Li2In2SiSe6 is a semiconductor with a forbidden gap of about 2.54 eV. Mercury thioindate (HgIn2S4) ($E_g$ = 2.0 eV) is a semiconductor. Ga0.51In0.49P exhibits a forbidden gap of 1.9 eV. What is the forbidden gap of indium? It has none, as it is a metal. PrAg2In is a metallic conductor, and has no forbidden gap. Na3In2P3 ($E_g$ = 1.27 eV) is a semiconductor. Ca5In2Sb6's forbidden gap is around 0.64 eV. Ga0.917In0.083As0.079Sb0.921 ($E_g$ = 0.62 eV) is a semiconductor. The forbidden gap of CuInGeSe4 (1.26 eV) is narrower than that of Cs2AgBr2I (3.53 eV).